composition, source, transition pressure [GPa]
"MgH2SO5 (C2/c, to a triclinic structure)", measured, 2.72
"LiAl(SiO3)2 (C2/c, to a P2₁/c structure, with a hysteresis of 0.81 GPa, by x-ray diffraction, on a single crystal)", measured, 3.19
"BaFe2As2 (I4/mmm, to a collapsed tetragonal phase, at 300 K, by high-pressure x-ray diffraction, on a powder)", measured, 26
"MnS2 (Pa-3, to a monoclinic structure, as the spin state changes, at room temperature, by diffraction under pressure)", measured, 11.7
"IrO2 (P42/mnm, to an orthorhombic distortion of the rutile structure, at room temperature, by x-ray diffraction, on a minority phase in a powder)", measured, 15
"CrOCl (Pmmn, to an incommensurately modulated phase, by Raman scattering and x-ray diffraction, on a single crystal)", measured, 15.9
"PdS (P42/m, roughly, to a metallic phase, at the onset of coexistence, at room temperature, by x-ray diffraction and Raman scattering, on a polycrystal)", measured, 19.5
"KMnF3 (Pm-3m, to a tetragonal structure, on a single crystal)", measured, 3.1
"SnSe2 (P-3m1, roughly, to a √3 × √3 × 1 superlattice, at room temperature, by x-ray diffraction, on a single crystal)", measured, 17
"WTe2 (Pmn21, roughly, to monoclinic 1T′, at its first appearance, by x-ray diffraction, on a powder)", measured, 4
"Ca3Mn2O7 (Cmc21, roughly, to an Acaa structure that coexists with it below that, by synchrotron x-ray diffraction, on a powder)", measured, 1